| Crystal | Eg (eV) |
|---|---|
| Y2Mo4O15 | 3.5 |
| YPd2B2C | 0 |